Measured properties

| compound | unit cell, experimental |
|---|---|
| Zn0.975Na0.025O (P63mc, film) | a = 3.268 Å, c = 5.21 Å |
| C9H4BrN3S2 (P21/c, 293 K) | a = 4.647 Å, b = 20.92 Å, c = 10.636 Å |
| BaBiO3 (R-3) | a = 6.173 Å, c = 15.015 Å, 16.52 Å³ per atom |
| YFe2 (Fd-3m) | a = 7.36 Å |